Ga0.995B0.005Se has a forbidden gap of 1.96 eV. Eg(Cu0.68Ga0.64Ge0.35S2) = 2.3 eV. CuGaS0.5Se1.5 and Ge0.969Ga0.026Mo0.005O2 have forbidden gaps of 1.87 and 4.6 eV, respectively.